Forbidden gap
- YbMnO₃: 1.35 eV
- YbS: 1.0 eV
- YbSe: 1.35 eV
- Yb₂O₃: 4.9 eV